La₂SnSe₅
Energy gap: 1.65 eV

Ge0.946Sn0.054
Energy gap: 0.61 eV